What is the band gap of V3Sb2? It has none, as it is a metal.

For Sb2Se3, the band gap is 1.2 eV.

Another example is SbTaO4, with a band gap of 3.7 eV.

BiSnSbO6 has a 2.83 eV band gap.

InAs0.4Sb0.6 has a 0.1 eV band gap.

RuSb has a band gap of 0 eV. It is a metal.